The gap in lutetium mononitride (LuN) amounts to approximately 1.6 eV. How wide is the gap in Cs2NaLu0.995Ce0.005Br6? It's 6.46 eV. Lutetium oxide exhibits a gap of about 5.5 eV. Another example is PrLuSe3, with a gap of approximately 1.56 eV. Consider lanthanum lutetium oxide, which has a gap of about 5.6 eV. Lutetium lithium fluoride (LiLuF4)'s gap is 11.0 eV. Take the gap of lithium iodate to be around 4.37 eV. Lithium tantalate has a gap of 4.7 eV. Li2Mg2Ge2S6 possesses a gap of 3.18 eV. Lithium manganese(III,IV) oxide (LiMn2O4) is a semiconductor with a gap of 1.2 eV.